| Compound | Forbidden gap (eV) |
|---|---|
| Li₃SrMnN₃ | 1.11 |
| Cs₄MnSb₂Cl₁₂ | 2.98 |